Band gap
- Tl₂GeS₃: 2.3 eV
- Rb₆Ta₄S₂₅: 2.35 eV
- BaCeCuS₃: 1.8 eV
- TlInS₂: 2.2 eV
- HgIn₂S₄: 2.0 eV
- ReSeS: 1.39 eV